Reported measurements

C8H6CrO4 (P-1, 137 K) | experimental | unit cell 11.65 Å³ per atom
Co2B (I4/mcm) | experimental | unit cell a = 5.014 Å, c = 4.215 Å